Take the band gap of Ba₂ThCu₂S₅ to be about 1.86 eV. Going from ThSeO to Th₃N₄, the band gap rises from 1.65 eV to 1.7 eV. Ir₂Th has a band gap of 0 eV. It is a metal. For B₆Th, the band gap is zero. For ThOs₃B₂, the band gap is zero. ThBe₁₃ is a metal (E_g = 0 eV). With a band gap of approximately 2.46 eV, Ba₂ThS₆ is a semiconductor. PtTh is a metallic conductor, and has no band gap. The band gap of ThGa₄Co is 0 eV, as it is metallic.